Measured properties

As measured, MgO (Fm-3m) is found to have an elastic constant C12 of 95 GPa.